Laboratory data

According to lab measurements, EuIr2Si2 (I4/mmm, at a low temperature, by x-ray absorption spectroscopy, on a single crystal) has a lanthanide valence of 2.83.

In the laboratory, UFeS3 (Cmcm, by x-ray absorption) shows a lanthanide valence of 4.